Measured properties

V2Zn2O7 (C2/c, powder): Drop in volume per formula unit when alpha-Zn2V2O7 (C2/c) transforms to the monoclinic high-pressure phase assigned to C2/m (beta type), near 0.7 GPa at room temperature (positive means the high-pressure phase is smaller) by measurement -> value 7 %